Table 7. Forbidden gap of some solids
Material	$E_g$ (eV)
InSn	0
BaIn₂Se₄	2.62
La₄InSbS₉	2.07
ZnIn₂Se₄	1.82
Cu0.68Ag0.3InTe2	0.9
Ga0.917In0.083As0.079Sb0.921	0.62